Fe(IO3)3 is a semiconductor. Its band gap is 2.1 eV. For UFe4P12, $E_g$ = 0.05 eV. Sc6FeTe2 has a band gap of 0 eV. It is a metal. With a band gap of 0.9 eV, FeSe2 is a semiconductor. FeSi ($E_g$ = 0.06 eV) is a narrow-gap material. For TlFeSe2, $E_g$ = 0.68 eV. $E_g$(Cu2FeSnS4) = 1.5 eV. For Tm(FeGe)2, the band gap is zero. SmFe4P12 has a band gap of 0 eV. It is a metal. What is the band gap of FeSb2Te? It is approximately 0.27 eV.